Bandgap
- CaHg: 0 eV
- KHgAs: 0.14 eV
- Hg3AsS4Cl: 2.41 eV
- KHg: 0 eV
- Ho2O3: 5.3 eV
- Ho2S3: 2.58 eV
- HoNiSb: 0.15 eV
- Ho3GaS6: 3.03 eV
- CsZnHoTe3: 2.12 eV
- AgBiI4: 1.72 eV